Cu2ZnSn0.1Ge0.9S4
Band gap: 2.2 eV

samarium cuprate (Sm2CuO4)
Band gap: 1.2 eV

CuIn5Se8
Band gap: 1.32 eV

copper cobalt sulfide
Band gap: 0 eV

LaCu2Si2
Band gap: 0 eV

Cu0.635Ga0.62Ge0.375S2
Band gap: 2.29 eV